With an energy gap of 3.17 eV, CuAl0.75Ga0.25O2 is a wide-gap material. BaCu13 has no energy gap: it is a metal. Consider BaCu3InS4, which has an energy gap of 2.02 eV. For Ag1.5Cu1.5PS4, E_g = 2.37 eV.